Table 1. Band gap of some solids
Material	E_g (eV)
KGaGeSe4	2.32
lead hexaselenohypodiphosphate	1.88
SnS1.7Se0.3	1.87
zirconium diselenide	1.2
NaH3(SeO3)2	4.95
CsCu5Se3	1.4
SrCdGeSe4	1.9
K2ZnSn2Se6	1.71
Pb2V3Se5O18	3.14
TlErP2Se6	2.13